Forbidden gap
- dicalcium cuprate: 1.7 eV
- dicopper oxide: 2.1 eV
- Nb8Cu2O21: 1.65 eV
- Cu0.8Ni0.2: 0 eV